Experimental results

[measured] Fe2As2H4O9 (P21/c, 120 K): unit cell = 10.61 Å³ per atom
[measured] C19Cr2Fe3O19Sb2 (P-1, 293 K): unit cell = a = 9.105 Å, b = 10.458 Å, c = 16.242 Å
[measured] USb2O6 (C2/m): unit cell = 14.96 Å³ per atom
[measured] BaVS3 (Cmc21, powder, orthorhombic, 100 K): unit cell = a = 6.751 Å, b = 11.485 Å, c = 5.597 Å